Measured properties

Researchers measured AlBH5C5Br6N (Pc, 100 K) and found that its unit cell is 18.9 Å³ per atom.